In1.6Ga0.4HgSe4 is a semiconductor. Its bandgap is 1.69 eV.

Going from Ga2.5As1.5Se1.5 to Y4GaSbS9, the bandgap rises from 1.6 eV to 2.06 eV.

E_g(Ga4SnS7) = 3.1 eV.

What is the bandgap of FeTi? It has none, as it is a metal.

The conduction band of LuFeO3 lies 2.06 eV above its valence band.